Experimental results

By experiment, one obtains for CaNi12B6 (R-3m) a unit cell of a = 9.53 Å, c = 7.41 Å, 10.2 Å³ per atom.
Measurements on Ti2CuS4 (R-3m, 293 K) yield a unit cell of a = 7.02 Å, c = 34.83 Å, 17.7 Å³ per atom.